Yb2AlSi2
Band-gap energy: 0 eV

GePtYb
Band-gap energy: 0 eV

Yb2Ni12As7
Band-gap energy: 0 eV

YbPd2Si2
Band-gap energy: 0 eV